Reported measurements

CrGeTe3 (R-3, film): Rise of the ferromagnetic Curie temperature per 1% of in-plane tensile strain (approximate; positive means stretching raises Tc), with the strain estimated from Raman shifts in wrinkled flakes by measurement -> value 26 K per % strain